Measured properties

composition, source, value [eV]
"Au (Fm-3m, fcc): vacancy formation energy, literature experimental value", measured, 0.93
"In2O3 (Ia-3, film): Decrease of the dipole-allowed optical gap under biaxial tension in the (111) plane, with contraction along [111] (positive means the gap narrows): from 3.57 eV in a nearly relaxed 420 nm film to 3.49 eV in a 35 nm film stretched to somewhat less than the 1.6% substrate mismatch", measured, 0.08
"Sn (Fd-3m, film, (100) face): Sn 4d surface core-level shift of the component assigned to the down atoms of the dimers on the clean (not hydrogen-capped) alpha-Sn(100) 2x1 surface: binding energy minus that of the bulk component, positive meaning more strongly bound", measured, 0.22
"C (Fd-3m): Photon energy of the A absorption band of dilute single substitutional nitrogen in diamond, assigned to the vertical (unrelaxed) transition from the donor ground state to an effective-mass-like state just below the conduction band minimum", measured, 3.3